Consider Bi₅O₇I, which has a gap of 2.59 eV.

BiSeI has a gap of approximately 1.32 eV.